| Compound | Gap (eV) |
|---|---|
| GdTe | 0 |
| MnCdTe2 | 2.1 |
| MgTe | 3.5 |
| Ba5In4Te4S7 | 2.13 |
| Bi2Te3 | 0.15 |
| Te | 0.33 |
| CaTe | 4.1 |
| KAl0.33Te1.67O6 | 2.05 |
| Cd0.9432Zn0.0568Te | 1.55 |
| GaTe0.6Se0.4 | 1.78 |